Values from experiment

## Ru (P63/mmc, film): Volume per Fe atom in the hexagonal Fe layers of a (0001) Fe/Ru superlattice, from the measured a and c, approximate; it is 14% larger than in hcp Fe
Measured results
value: 12.87 A^3 per Fe atom